Zn0.76Ga0.24N0.24O0.76 is known to have a band gap of 2.83 eV. Gd3Al5O12 is an insulator with a band gap of approximately 5.87 eV. Bi2Fe4O9 is a semiconductor whose band gap is 2.1 eV. What is the band gap of Al2O3 (sapphire)? It is 9.0 eV. The conduction band of YCuOSe lies 2.58 eV above its valence band. La2Mo3O12 ($E_g$ = 3.6 eV) is a wide-gap material. Sr(RuO3)2 is a narrow-gap material with a band gap of 0.4 eV. CdGa2O4 exhibits a band gap of about 3.5 eV. The valence and conduction bands of LaVO4 are separated by 3.5 eV. The conduction band of Tl2O3 lies around 1.4 eV above its valence band.